formula & method & unit cell \\
\hline
Li6YbB3O9 (P21/c) & experiment & 9.71 Å³ per atom \\
CaFe2As2 (I4/mmm, tetragonal ThCr2Si2 type, 300 K) & experiment & a = 3.885 Å \\
PbF4 (I4/mmm, powder) & experiment & a = 4.254 Å \\
Ba0.67Sr0.33NiO3 (P63/mmc) & experiment & c = 4.84 Å \\
Pr2Fe2Se2O3 (I4/mmm, powder, 295 K) & experiment & a = 4.044 Å \\
K3BS3 (P21/c) & experiment & 25.76 Å³ per atom \\
PuB7IO14 (P21/c, 100 K) & experiment & 14.73 Å³ per atom \\
Cs3(Sb0.43Bi0.57)2Br9 (P-3m1, layered vacancy-ordered perovskite, 300 K) & experiment & a = 7.933 Å \\
TaCuN2 (R-3m, 293 K) & experiment & a = 3.136 Å, c = 17.438 Å, 12.38 Å³ per atom \\
Na2ZnSi2O6 (Fdd2) & experiment & a = 7.12 Å, b = 21.503 Å, c = 7.4 Å, 12.87 Å³ per atom \\
C2H5N11O2 (P-1, 153 K) & experiment & a = 7.108 Å, b = 7.304 Å, c = 8.78 Å \\
Zr3SO9 (P-3) & experiment & a = 6.31 Å, c = 10.25 Å, 13.59 Å³ per atom \\
Ti2N (P42/mnm) & experiment & a = 4.945 Å, c = 3.034 Å, 12.37 Å³ per atom \\
Ag2H4C4SO4 (P21/c, 296 K) & experiment & 11.30 Å³ per atom \\
Bi4Br3IO4 (P4/nmm) & experiment & a = 3.93 Å \\
H12WC3S4N2 (P21/c, 293 K) & experiment & 12.20 Å³ per atom \\